It takes approximately 3.8 eV to lift an electron across the band gap of Rb2LiVO4. Copper(II) pyrovanadate (Cu2V2O7) is a semiconductor. Its band gap is approximately 2.2 eV. What is the band gap of V3Re? It has none, as it is a metal. VTa3S6 has a band gap of 0 eV. It is a metal. The band gap of V3Pt is 0 eV, as it is metallic. Consider GdV2BiO8, which has a band gap of 2.6 eV.